Li2BaGeS4
Band gap: 3.66 eV

Mo5Ge3
Band gap: 0 eV

GeS2
Band gap: 3.4 eV

BaAlGe
Band gap: 0 eV

Cu2GeS0.6Se2.4
Band gap: 1.07 eV

CsLaGeS4
Band gap: 3.6 eV